NiTi is a metal, with no bandgap.

K0.8Ti1.73Li0.27O4 possesses a bandgap of 3.79 eV.